The band gap is 2.32 eV for lead iodide (PbI₂), 1.36 eV for (NH₄)₂PtI₆, 6.2 eV for potassium iodide (KI), 3.4 eV for silver(I) iodate (AgIO₃), 0.26 eV for (TaSe₄)₂I and 2.53 eV for TlPb₂Br₃I₂.